Yb₂S₃ is a semiconductor. Its bandgap is 2.38 eV. The valence and conduction bands of Li₄MgGe₂S₇ are separated by approximately 4.12 eV. It takes 2.42 eV to lift an electron across the bandgap of CdS (wurtzite). The bandgap of ZnPS₃ is 3.4 eV. Nd₄InSbS₉ (E_g = 2.12 eV) is a semiconductor. How wide is the bandgap in Lu₂S₃? It's approximately 3.18 eV. SrFBiS₂ is characterized by a bandgap of 1.07 eV. CaGa₂S₄ is known to have a bandgap of 4.2 eV. GeS0.46Se0.54 has a bandgap of 1.36 eV. The accepted value for the bandgap of Sr₂ZnSn₂OS₆ is approximately 3.52 eV.